| compound | ordered moment [μB], measured |
|---|---|
| DyMn6Sn6 (P6/mmm, for Mn) | 2.11 |
| KNiAsO4 (R-3, powder, for Ni) | 1.8 |
| Na3.7NiTeO6 (P-1, for Ni, 3 K) | 2.1 |
| NiWO4 (P2/c, by neutron diffraction, on a single crystal, for Ni) | 2.25 |